The bandgap of SnMo₆S₆Se₂ is 0 eV, as it is metallic.

ScCuS₂'s bandgap is 2.05 eV.

Ce₂S₃'s bandgap is about 2.0 eV.

Ag₂BaGeS₄'s bandgap is 2.12 eV.

LiLaSiS₄ is known to have a bandgap of approximately 3.71 eV.

CoNb₃S₆ is a metal, with no bandgap.

It takes 2.0 eV to lift an electron across the bandgap of Ag₃AsS₃.

SrTmCuS₃ (E_g = 2.57 eV) is a semiconductor.

Consider Ce₄Si₃S₁₂, which has a bandgap of 2.38 eV.

The accepted value for the bandgap of GdScS₃ is 2.1 eV.